Ce2RhIn8 has a forbidden gap of 0 eV. It is a metal.

For InAs0.81P0.19, E_g = 0.56 eV.

It takes about 1.38 eV to lift an electron across the forbidden gap of In2FeS4.

The forbidden gap of In2Au is 0 eV, as it is metallic.